Table 2. Gap of some solids
Material	E_g (eV)
Sr2Ni0.6Zn0.4TeO6	3.8
SrAlSi	0
Sr₂ZnGe₂OS₆	3.3
Ba0.5Sr0.5Nb2O6	3.4
Sr2Ti0.6Mn0.4O4	1.8
Sr(RuO₃)₂	0.4